C6Li is metallic, so its bandgap is 0 eV. The bandgap of ThPt2B2C is 0 eV, as it is metallic. Take the bandgap of NiC2(SN)2 to be 2.5 eV. Rb2PdC2's bandgap is 2.77 eV.